The accepted value for the energy gap of Gd2MoO6 is 3.28 eV. Molybdenum digermanide is metallic, so its energy gap is 0 eV.